LiC12 is a metallic conductor, and has no bandgap.

VC0.5 is a metal, with no bandgap.

Another example is BC2N, with a bandgap of about 2.0 eV.

Plutonium sesquicarbide is metallic, so its bandgap is 0 eV.

What is the bandgap of PrB2Rh2C? It has none, as it is a metal.

The bandgap of lutetium sesquicarbide (Lu2C3) is 0 eV, as it is metallic.